tellurium trioxide
Band gap: 3.25 eV

samarium monotelluride
Band gap: 0.63 eV

NaSbTe2
Band gap: 0.47 eV

indium(II) telluride
Band gap: 0.22 eV

Cd(InTe2)2
Band gap: 1.15 eV

Bi(SbTe2)3
Band gap: 0.17 eV